Laboratory data

## Ti4O7 (P-1): V content x in (Ti1-xVx)4O7 (V as at.% of the metal sites) above which the low-temperature phase with ordered Ti3+-Ti3+ pairs no longer forms, leaving only the disordered-pair and metallic phases; V stabilises the disordered-pair phase against the ordered one
Measured results
value: 0.35 at.% V